GaInP2 is characterized by a band gap of approximately 1.9 eV.

Another example is Y3GaS6, with a band gap of about 2.88 eV.

Another example is (Al0.17Ga0.83)2O3, with a band gap of about 4.98 eV.

With a band gap of approximately 2.1 eV, GaAs0.4P0.6 is a semiconductor.